The valence and conduction bands of LiSrAlF6 are separated by 10.4 eV.

BaSF has a 2.7 eV band gap.

The band gap is 11.5 eV in NaF, against 3.6 eV in Zn(OH)F.